For FeC₂(SN)₂, the band gap is 3.2 eV. The conduction band of Ba₂FeBiS₅ lies 1.28 eV above its valence band.